Some typical values of the band-gap energy are 1.64 eV for Mo6S3Br6, 3.25 eV for C14H8S2, 2.0 eV for SiSn2S4, 1.2 eV for Tl2S, 2.56 eV for Hg3S2Cl2, 2.77 eV for Ce3Cl(SiS4)2, 2.89 eV for NaInS1.5Se0.5, 1.52 eV for InCuSnS4, 0.22 eV for Hf3Co(CuS4)2 and 1.26 eV for Cu2GeS1.2Se1.8.